What is the band gap of Ba1.25Sr0.75ZnWO6? It is 3.34 eV. The accepted value for the band gap of BaSnO3 is 3.1 eV. The band gap of LiBaF3 is about 9.8 eV. BaHgGeSe4 is known to have a band gap of around 2.49 eV. BaNbO2N is a semiconductor whose band gap is 1.7 eV. The conduction band of CsBa2SnS4Cl lies approximately 2.6 eV above its valence band.